Some typical values of the band gap are 2.12 eV for Nd₄InSbS₉, 1.63 eV for BiSI, 1.3 eV for CeTmS₃ and 1.63 eV for Tl₂Au₄S₃.